Band gap
- KHg: 0 eV
- Cs2Hg3S4: 2.81 eV
- Hg3Te2I2: 1.93 eV
- HgMg3: 0 eV
- CaHg5: 0 eV
- Cd0.2995Hg0.7005Te: 0.23 eV